CrSbSe3's energy gap is 0.7 eV. The energy gap of Tl2CdGeSe4 (1.71 eV) is narrower than that of Zn0.97Cd0.03Se (2.66 eV). K2EuGeSe5 has an energy gap of about 1.84 eV. $E_g$(LiAlSe2) = 3.6 eV. With an energy gap of 1.56 eV, PrLuSe3 is a semiconductor.